How wide is the band gap in SnS1.62Se0.38? It's approximately 1.79 eV. K2Sn2S8's band gap is around 2.16 eV. ZnS0.7O0.3 has a 3.1 eV band gap. The band gap in Li4SnS4 amounts to about 3.54 eV. TaS3's band gap is around 0.14 eV. Sr2ZnCu2(SO)2 exhibits a band gap of approximately 2.7 eV. What is the band gap of OsAsS? It is 1.3 eV. Tl3AsS4 is a semiconductor whose band gap is 1.8 eV. TlInS2 is a semiconductor. Its band gap is 2.2 eV. With a band gap of about 2.1 eV, KGaSnS4 is a semiconductor.